ZnLu₂S₄ is known to have a bandgap of 3.7 eV. With a bandgap of 4.14 eV, magnesium thioaluminate (MgAl₂S₄) is a wide-gap material. With a bandgap of 2.35 eV, Rb₆Ta₄S₂₅ is a semiconductor. Lu₂SO₂ has a bandgap of about 4.48 eV.